The band gap of UAsSe is 0 eV, as it is metallic.

It takes about 1.92 eV to lift an electron across the band gap of Ga0.90In0.10Se.

The conduction band of ZnSe lies about 2.7 eV above its valence band.

Mg(ScSe2)2 has a 2.3 eV band gap.